The bandgap is 2.44 eV for Cu3NbS3.4Se0.6, 1.5 eV for Tl₄SnSe₄, 1.7 eV for AgCd₂GaSe₄, 0.74 eV for TlSe, 2.05 eV for GaSe and 1.38 eV for La₂Mn₂Se₂O₃.